Ag3AuSe2
Band gap: 0.9 eV

In4Se3
Band gap: 0.65 eV

SnS0.83Se1.17
Band gap: 1.53 eV

In0.4Ga1.6HgSe4
Band gap: 1.99 eV